Values from experiment

- CaN6 (Fddd): unit cell (measured) a = 5.954 Å, b = 11.036 Å, c = 11.331 Å
- Al1.6Ga2.4Bi2O9 (Pbam, 293 K): unit cell (measured) a = 7.838 Å, b = 8.201 Å, c = 5.795 Å
- MgSO4 (Pnma, powder, 4.2 K): unit cell (measured) a = 8.582 Å
- KGdTe4 (P4/nbm): unit cell (measured) a = 6.843 Å, c = 8.676 Å, 33.85 Å³ per atom
- CsTiAsO5 (Pna21): unit cell (measured) a = 13.486 Å, b = 6.862 Å, c = 10.688 Å, 15.45 Å³ per atom
- Ca2ScSbO6 (P21/c, powder, 295 K): unit cell (measured) a = 5.509 Å, b = 5.623 Å
- CeRuSi3 (I4mm, powder, tetragonal BaNiSn3 type): unit cell (measured) a = 4.211 Å, c = 9.92 Å
- Cu1.45Mn0.58As0.97 (P4/nmm): unit cell (measured) a = 3.807 Å, c = 6.255 Å